composition	unit cell (experimental)
C8H24AgBiBr7CsN2 (P21, 200 K)	14.00 Å³ per atom